Experiment gives Sc3RhC4 (C2/m) a unit cell of 11.55 Å³ per atom. Experiment gives NiCl2 (R-3m) a unit cell of a = 3.483 Å, c = 17.4 Å, 20.31 Å³ per atom. Experiment gives Sn3BrF5 (P21/c) a unit cell of 19.13 Å³ per atom. Experiment gives RbAu3Se2 (P-3m1) a unit cell of c = 5.224 Å. Experiments find that Fe2Cu2Ge4O13 (P21/m, 298 K) has a unit cell of 11.85 Å³ per atom. Experiment gives AlPH4O6 (Pbca) a unit cell of a = 8.561 Å, b = 9.63 Å, c = 9.822 Å, 8.43 Å³ per atom. Experiment gives Mg(AlH4)2 (P-3m1, powder, 8 K) a unit cell of a = 5.21 Å, c = 5.84 Å. Experiments find that ThCoSi (I41md, polycrystal) has a unit cell of a = 4.081 Å, c = 14.003 Å. Experiment gives BaNaSbSe3 (P21/c, 296 K) a unit cell of 30.18 Å³ per atom. Experiment gives Rb4Zr3Se14 (C2/c, 153 K) a unit cell of a = 22.605 Å, b = 8.552 Å, c = 13.88 Å. Experiments find that GdNi3Al9 (R32) has a unit cell of a = 7.301 Å, c = 27.478 Å. Experiments find that Sn0.84In0.16Bi2Te4 (R-3m, GeAs2Te4 structure type, septuple layers, 300 K) has a unit cell of a = 4.393 Å, c = 41.452 Å. Experiments find that TbCo4Ga (P6/mmm, 295 K) has a unit cell of a = 4.98 Å, c = 3.99 Å. Experiments find that CsAsSe2 (Pbca) has a unit cell of a = 6.755 Å, b = 9.689 Å, c = 16.645 Å, 34.04 Å³ per atom. Experiment gives LiH (Fm-3m, 298 K) a unit cell of a = 4.083 Å. Experiments find that AlBiSCl4 (I-4) has a unit cell of a = 11.816 Å, c = 11.047 Å, 27.54 Å³ per atom. Experiment gives H15C6SNF4 (P-1, 153 K) a unit cell of 8.81 Å³ per atom. Experiment gives Mg3P2O8 (P21/c, 296 K) a unit cell of 12.24 Å³ per atom. Experiments find that C17H11S2 (C2/m, 150 K) has a unit cell of 11.16 Å³ per atom. Experiments find that Nb2CS (P63/mmc, powder) has a unit cell of a = 3.278 Å, c = 11.49 Å. Experiment gives Cd0.73Mn0.27Te (F-43m) a unit cell of a = 6.458 Å. Experiment gives K2TcI6 (P21/c) a unit cell of 38.60 Å³ per atom. Experiment gives Nd0.7Gd0.3AlO3 (Pnma, 295 K) a unit cell of c = 5.305 Å. Experiments find that LaB2Ir3 (P6/mmm) has a unit cell of a = 5.543 Å, c = 3.116 Å, 13.82 Å³ per atom.